Table 5. Energy gap of some solids
Material	$E_g$ (eV)
Ta2PdSe6	0
Ta3Ir	0
CrTaO4	2.82
LiTa3(Bi2O7)2	3.5
LiNb0.94Ta0.06O3	3.87
NaTaO3	4.0
TaSb2	0
Ta2N	0
Tl3TaS4	2.6
BaTa2O6	4.1